| Crystal | Energy gap (eV) |
|---|---|
| Nd2Sn2O7 | 3.5 |
| LaNb3O9 | 3.22 |
| LuPO4 | 8.27 |
| Ba3Lu4O9 | 5.64 |
| LaScO3 | 6.0 |
| DyMn2O5 | 1.78 |
| Ni2Mo3O8 | 1.7 |
| K2Ce(PO4)2 | 2.46 |
| CsZn0.25W1.75O6 | 3.5 |
| ZnS0.7O0.3 | 3.1 |